U₃Ni₃Sn₄ is a metal, with no band gap. Eg(Cs₂SnI₃Br₃) = 1.43 eV. The band gap of Sn₄Se₃S is about 0.94 eV. CsInSn₂S₆ is a semiconductor whose band gap is about 2.47 eV. The conduction band of CsSnBr₂Cl lies 2.1 eV above its valence band. SnP₂S₆'s band gap is 2.3 eV.